Y3Fe5O12 is known to have a band gap of 2.8 eV. The conduction band of Sr2CeIrO6 lies around 0.3 eV above its valence band.